Measured properties

compound & method & unit cell \\
\hline
V3S4 (C2/m) & experiment & a = 12.599 Å, b = 3.282 Å, c = 5.867 Å \\
CdH2C2SIN3 (Pbcn, 293 K) & experiment & a = 11.056 Å, b = 8.26 Å, c = 14.512 Å, 16.57 Å³ per atom \\
EuPrCuSe3 (Pnma, orthorhombic Eu2CuS3 type, Pnma setting, 293 K) & experiment & a = 10.915 Å, b = 4.14 Å, c = 13.357 Å \\
GdVSe2O8 (P21/m, 293 K) & experiment & 13.28 Å³ per atom \\
C20H18 (C2, 130 K) & experiment & a = 12.057 Å, b = 4.742 Å, c = 13.08 Å \\
NaGdS2 (R-3m) & experiment & a = 4.014 Å \\
Mn3Co20B6 (Fm-3m, 6 K) & experiment & a = 10.502 Å \\
LiAlTe2 (P3m1) & experiment & a = 4.481 Å, c = 7.096 Å \\
CsYbCl3 (Pm-3m) & experiment & a = 5.437 Å \\
Hg3AsS4Cl (P63mc, 293 K) & experiment & a = 7.45 Å, c = 9.022 Å \\
Na2FeH4C5(N2O)3 (Pnnm) & experiment & a = 6.22 Å \\
YFeGe2O7 (P21/m) & experiment & 12.26 Å³ per atom \\
Ba4Ge20Au3 (Pm-3n) & experiment & a = 10.799 Å, 23.32 Å³ per atom \\
CeTiGe3 (P63/mmc, powder) & experiment & a = 6.266 Å, c = 5.875 Å \\
CaV3O7 (Pnma, 262 K) & experiment & a = 10.442 Å, b = 10.367 Å, c = 5.291 Å, 13.02 Å³ per atom \\
PdRh (Fm-3m) & experiment & a = 3.847 Å \\
Ga2O3 (C2/m, ceramic, monoclinic beta) & experiment & a = 12.219 Å, b = 3.04 Å, c = 5.805 Å \\
C24H14N2O2S2 (P21/c, 100 K) & experiment & a = 6.732 Å, b = 4.781 Å, c = 28.098 Å \\
Al1.99Fe0.01SiO5 (Pnma) & experiment & c = 7.481 Å \\
NbS (P63/mmc) & experiment & a = 3.32 Å, c = 6.46 Å, 15.42 Å³ per atom \\
TaNiB2 (Pnma) & experiment & a = 6.041 Å, b = 3.104 Å, c = 8.171 Å, 9.58 Å³ per atom \\
K6MnS4 (P63mc) & experiment & a = 9.873 Å, c = 7.645 Å, 29.33 Å³ per atom \\
Lu2C3N6 (R-3c, 293 K) & experiment & a = 6.267 Å, c = 29.367 Å, 15.13 Å³ per atom \\
SbAs (R3m, 295 K) & experiment & a = 4.066 Å, c = 10.889 Å \\